Band gap
- LiEuAsS3: 2.0 eV
- LiAsSe2: 1.06 eV
- LiFeP2O7: 2.58 eV
- Li2MnSnSe4: 2.03 eV
- LiBr: 7.6 eV
- Li2GeO3: 6.0 eV